CeCo9Si4 is a metallic conductor, and has no band gap.

Sr2CeIrO6 exhibits a band gap of around 0.3 eV.

Ce4Se3O4 is a semiconductor with a band gap of about 1.69 eV.

For Ce7Ni3, the band gap is zero.

The valence and conduction bands of CeSbSe2O are separated by approximately 0.6 eV.

CeOs4P12 (E_g = 0.3 eV) is a narrow-gap material.